NaIn0.9Fe0.1O2 has a 2.8 eV energy gap.

Ba3In2O5Cu2S0.5Se1.5 is a semiconductor whose energy gap is 1.44 eV.